Task: give the experimental result for La2ZnRhO6 (P21/c, powder).
Answer: unit cell b = 5.66 Å

Q: What unit cell has been measured for Sr3Ir2O7F2 (C2/c, fluorinated bilayer Ruddlesden-Popper, monoclinic, 298 K)?
A: a = 24.25 Å.

Q: What unit cell has been measured for CuAgH6C5N3O (P21/c, 173 K)?
A: 12.6 Å³ per atom.

Task: give the experimental result for BaAu2Sb2 (P21/m).
Answer: unit cell a = 4.9 Å

Q: What unit cell has been measured for LiEu4B3N6 (Im-3m)?
A: a = 7.42 Å, 14.6 Å³ per atom.

Q: What unit cell has been measured for K2Gd2As2Se9 (Pnma, 292 K)?
A: a = 17.18 Å, b = 8.37 Å, c = 22.62 Å, 27.1 Å³ per atom.

Task: give the experimental result for Zn0.94Pt1.06 (P4/mmm, nanostructure).
Answer: unit cell c = 3.47 Å

Q: What unit cell has been measured for GdS2 (P21/c)?
A: b = 3.94 Å.

Task: give the experimental result for ErAu (Cmcm).
Answer: unit cell a = 3.65 Å, b = 10.81 Å, c = 4.58 Å

Task: give the experimental result for ZrGeO4 (I41/a).
Answer: unit cell a = 4.87 Å, c = 10.55 Å

Q: What unit cell has been measured for SrAl4Ir2 (P4/ncc, 295 K)?
A: a = 7.98 Å.

Task: give the experimental result for SmFeAsO (Cmme, powder, orthorhombic ZrCuSiAs-derived, 100 K).
Answer: unit cell a = 5.57 Å, b = 5.56 Å, c = 8.47 Å

Task: give the experimental result for Ba3MgTa2O9 (Pm-3m).
Answer: unit cell a = 4.09 Å

Task: give the experimental result for EuBi2BrO4 (P4/mmm).
Answer: unit cell a = 3.9 Å, c = 9.18 Å, 17.5 Å³ per atom

Task: give the experimental result for LuFe2Ge2 (I4/mmm, powder, 295 K).
Answer: unit cell a = 3.93 Å, c = 10.4 Å

Q: What unit cell has been measured for HgH4C4Br2N2 (C2/c, 293 K)?
A: 15.0 Å³ per atom.